What is the energy gap of AuSn2? It has none, as it is a metal. UAu2In is metallic, so its energy gap is 0 eV. CsFe2As2 is a metallic conductor, and has no energy gap. CeRh2As2 has no energy gap: it is a metal. NaSn2As2 has an energy gap of 0 eV. It is a metal. The energy gap is 2.87 eV in La5As2S9Cl3, against 0.26 eV in cadmium tin diarsenide. The energy gap of Ga2.25As0.75Se2.25 is about 1.7 eV. Silver(I) arsenate (Ag3AsO4) is characterized by an energy gap of 1.55 eV. SrPtAs has an energy gap of 0 eV. It is a metal.